Forbidden gap
- Bi12TiO20: 3.1 eV
- Cs3Bi1.2Sb0.8Br9: 2.47 eV